| Crystal | $E_g$ (eV) |
|---|---|
| Gd2Ti2O7 | 3.5 |
| Cs2Sn0.5Ti0.5Br6 | 1.82 |
| TiIrSb | 2.4 |
| Ti4Co2O | 0 |
| LiCu3TiS4 | 2.23 |
| Ca2.5Sr0.5Ti2O7 | 3.9 |